PrSF
Band gap: 2.6 eV

PrSi2
Band gap: 0 eV

Pr2Ru2O7
Band gap: 0.25 eV

CsZnPrTe3
Band gap: 2.12 eV

PrNi2B2C
Band gap: 0 eV

PrOs4As12
Band gap: 0 eV

Pr0.5Sr0.5MnO3
Band gap: 0.3 eV

PrLuSe3
Band gap: 1.56 eV

PrMo6S8
Band gap: 0 eV

PrOs4P12
Band gap: 0 eV